| Crystal | $E_g$ (eV) |
|---|---|
| CsCl | 8.3 |
| Nb₃Cl₈ | 1.12 |
| Bi₄Cl₃IO₄ | 2.24 |
| NiCl₂ | 4.7 |